What is the band gap of Rh2Sr? It has none, as it is a metal.

Na2SrSiS4 has a 3.87 eV band gap.

Take the band gap of Sr2Ni0.8Zn0.2TeO6 to be 3.76 eV.

The band gap in SrZnSiSe4 amounts to about 1.93 eV.